Bandgap
- HfRuP: 0 eV
- KB3P2S10: 3.49 eV
- Ag5P(S2Cl)2: 2.71 eV
- KSbP2S6: 2.9 eV
- Si4P4Ru: 1.9 eV
- Li3AlP2: 2.75 eV
- OsP2: 1.2 eV
- Pa: 0 eV
- Tl4PbTe3: 0.19 eV
- PbVO2(SeO3)F: 2.69 eV